Band gap
- BaZr0.92Fe0.08O3: 3.2 eV
- CsTi0.5W1.5O6: 3.5 eV
- CaRuO3: 0 eV
- SrNb2O6: 4.18 eV